Experimental results

formula & method & highest zone-centre phonon [cm⁻¹] \\
\hline
Nd2CuO4 (I4/mmm, tetragonal T' structure) & experiment & 511 \\
C10H10Fe (P21/c, powder, 295 K) & experiment & 3105 \\
Cu2AsHO5 (P21/c, powder) & experiment & 3430 \\
TiFeBi0.9Nd0.1PbO6 (P4mm) & experiment & 687.4 \\
Zn3As2 (P42/nmc, nanostructure, 12 K) & experiment & 254.5 \\
NdGa3(BO3)4 (R32, powder) & experiment & 1333 \\
Li2O2 (P63/mmc, powder) & experiment & 788 \\
BaFe2As2 (I4/mmm, ThCr2Si2-type) & experiment & 260 \\
PrPO4 (P21/c, powder, 295 K) & experiment & 1094 \\
BN (P63/mmc, hexagonal) & experiment & 1370 \\
In0.19Ga0.81As (F-43m, 295 K) & experiment & 265 \\
AlB2 (P6/mmm, hexagonal AlB2-type) & experiment & 980 \\
Fe4Bi2O9 (Pbam, powder) & experiment & 812 \\
Cl (Cmce) & experiment & 539 \\
CuFeO2 (R-3m, rhombohedral delafossite) & experiment & 692.3 \\
ErMnO3 (P63cm, polycrystal, 300 K) & experiment & 683 \\
P (P2/c, violet phosphorus, monoclinic) & experiment & 471 \\
YbRu2Ge2 (I4/mmm, tetragonal ThCr2Si2-type, 13 K) & experiment & 301 \\
Zn0.83Mn0.17Se (F-43m, 80 K) & experiment & 226.4 \\
BaTiS3 (P21, monoclinic low-temperature phase, 15 K) & experiment & 385 \\
ZrTiO4 (Pbcn, powder, zirconium titanate, Zr/Ti disordered) & experiment & 790 \\
CsCuPSe3 (P21/c, powder) & experiment & 467 \\
BiSbTe3 (R-3m) & experiment & 155.5 \\
La2CuO4 (Cmce, 10 K) & experiment & 684 \\
Pr2Ir2O7 (Fd-3m, cubic pyrochlore, 300 K) & experiment & 656.4 \\
NaBH8O7 (P-1, powder) & experiment & 3590 \\
V2O5 (Pmmn, film, orthorhombic layered) & experiment & 994 \\
Na5La(WO4)4 (I41/a, powder) & experiment & 935 \\
GeTe (R3m, rhombohedral ferroelectric) & experiment & 127 \\
K2Ca(CO3)2 (R-3m) & experiment & 1401 \\
Sr2FeTeO6 (C2/m, powder) & experiment & 745 \\
Li2Mn3CoO8 (Fd-3m) & experiment & 635 \\